ZnIn2S4 (hexagonal)
Band gap: 2.29 eV

Cu2MgSnS4
Band gap: 1.6 eV

BPS4
Band gap: 3.3 eV

LiLa3GeS7
Band gap: 3.02 eV